Q: What refractive index has been measured for Ca1.98Na0.02Mg0.01Al0.01Si1.00O4 (Pnma, at 589 nm, greatest principal value)?
A: 1.657.

Q: What refractive index has been measured for ZnS (F-43m, polycrystal, at 600 nm, 295 K)?
A: 2.3624.